The gap is 0.11 eV for Pb0.85Sn0.15Te, 3.4 eV for tin dibromide (SnBr2), 2.38 eV for Sr2SnS5, 1.81 eV for Cs2Sn0.25Ti0.75Br6, 1.82 eV for Cs2Sn0.5Ti0.5Br6, 0 eV for InSn, 1.92 eV for SnS1.74Se0.26, 4.42 eV for rubidium hexachlorostannate(IV) (Rb2SnCl6), 0 eV for Pd2YSn and 1.08 eV for tin monosulfide.